Values from experiment

NaReO4 (I41/a) by measurement -> formation enthalpy -1060 kJ/mol
Cs2PuCl6 (P-3m1, 298.15 K) by measurement -> formation enthalpy -1980 kJ/mol
YI3 (R-3, 298 K) by measurement -> formation enthalpy -615 kJ/mol
HfAl0.92Zn2.08 (Pm-3m, 300 K) by measurement -> formation enthalpy -154 kJ/mol
Cu2SnS3 (Cc, from its formation enthalpy from sulphides) by measurement -> formation enthalpy -264 kJ/mol
RuZr (Pm-3m) by measurement -> formation enthalpy -137 kJ/mol
AlHO2 (Cmc21, powder) by measurement -> formation enthalpy -995 kJ/mol
Ce2O3 (P-3m1, powder, 298 K) by measurement -> formation enthalpy -1810 kJ/mol
Ag3AsO4 (P-43n, powder, 298 K) by measurement -> formation enthalpy -634 kJ/mol
La4Pb3 (I-43d, give or take 0.022, at 300 K, by direct isoperibol calorimetry) by measurement -> formation enthalpy -489 kJ/mol
CdS (P63mc, 298 K) by measurement -> formation enthalpy -150 kJ/mol
UTeO5 (Pbcm, 298.15 K) by measurement -> formation enthalpy -1600 kJ/mol
Fe3Se4 (C2/m, powder, 298.15 K) by measurement -> formation enthalpy -235 kJ/mol
Na2SO4 (Fddd, powder, 298.15 K) by measurement -> formation enthalpy -1390 kJ/mol
Mg2Ni (P6222) by measurement -> formation enthalpy -36 kJ/mol
LuClO (R-3m, powder) by measurement -> formation enthalpy -977 kJ/mol
YbPd (Pm-3m) by measurement -> formation enthalpy -132 kJ/mol
Cs2Te (Pnma, at 298.15 K, by solution calorimetry) by measurement -> formation enthalpy -363 kJ/mol
BaI2 (Pnma, 298.15 K) by measurement -> formation enthalpy -606 kJ/mol
CrF3 (R-3c, 298.15 K) by measurement -> formation enthalpy -1150 kJ/mol
AlH3 (Fd-3m, powder) by measurement -> formation enthalpy -8 kJ/mol
LaSb (Fm-3m, 300 K) by measurement -> formation enthalpy -261 kJ/mol
TiS2 (P-3m1, powder) by measurement -> formation enthalpy -407 kJ/mol
Gd5Sb3 (P63/mcm, powder, 300 K) by measurement -> formation enthalpy -880 kJ/mol